| Material | Band gap (eV) |
|---|---|
| rubidium hexachlorotellurate(IV) (Rb2TeCl6) | 2.38 |
| cadmium tellurite (CdTeO3) | 3.9 |